Energy gap
- BaCuSeF: 3.0 eV
- EuAgSeF: 2.11 eV
- CdF2: 8.0 eV
- K2FeGe3Se8: 1.95 eV
- FeSb2Te: 0.27 eV
- FePS: 0.25 eV
- Ca3Fe2Cl2O5: 2.08 eV
- ZnFe2O4: 1.9 eV
- FeCr2O4: 2.5 eV
- K2Fe4O7: 1.44 eV